Laboratory data

composition	value (lab-measured) [cal/(mol K)]
CdTe (F-43m): Entropy change of CdTe on going from zinc blende to rocksalt at the transition pressure (about 33 kbar), rocksalt minus zinc blende, per mole of CdTe; positive means rocksalt has the higher entropy. From the measured phase-boundary slope and X-ray volume change	2.3